Values from experiment

Q: What unit cell has been measured for YH2.9 (P-3c1, film)?
A: c = 6.612 Å.

Task: give the experimental result for CaCu3Ti4O12 (Im-3, powder, cubic ordered perovskite, 300 K).
Answer: unit cell a = 7.396 Å

Task: give the experimental result for Cu0.9Zn0.1SeO3 (Pnma, 295 K).
Answer: unit cell a = 5.95 Å, b = 7.363 Å, c = 5.26 Å

Task: give the experimental result for FeS (P4/nmm).
Answer: unit cell c = 5.035 Å

Q: What unit cell has been measured for K4UP2O10 (P42/nmc)?
A: a = 6.985 Å, c = 11.865 Å, 17.03 Å³ per atom.

Task: give the experimental result for ZrSnIr (P-62m).
Answer: unit cell a = 7.32 Å, c = 3.661 Å, 18.88 Å³ per atom

Task: give the experimental result for EuSnP (P4/nmm, tetragonal NbCrN-type).
Answer: unit cell a = 4.27 Å, c = 8.76 Å

Task: give the experimental result for Ba3Cr2O8 (R-3m, powder, hexagonal (rhombohedral) high-temperature phase, hexagonal setting, 200 K).
Answer: unit cell a = 5.73 Å, c = 21.368 Å

Q: What unit cell has been measured for BaTiO3 (P4mm, powder)?
A: a = 3.999 Å, c = 4.04 Å.

Q: What unit cell has been measured for CrMnGaC (P63/mmc, film, 34 nm)?
A: a = 2.904 Å, c = 12.582 Å.

Task: give the experimental result for C8H4Cu3N7 (C2/c, 298 K).
Answer: unit cell 11.45 Å³ per atom

Task: give the experimental result for C9H14NCdBr2Cl (Cc, powder, monoclinic ferroelectric, 1D chains, 300 K).
Answer: unit cell b = 14.716 Å, c = 7.385 Å

Q: What unit cell has been measured for FeTe0.9S0.1 (P4/nmm)?
A: a = 3.801 Å, c = 6.237 Å.

Task: give the experimental result for InNbO4 (P2/c, powder).
Answer: unit cell a = 4.843 Å, b = 5.771 Å, c = 5.149 Å

Q: What unit cell has been measured for CsCdSb (P4/nmm, 100 K)?
A: c = 8.89 Å.

Q: What unit cell has been measured for ErCuSe2 (P-3m1, powder)?
A: a = 4.047 Å, c = 6.446 Å.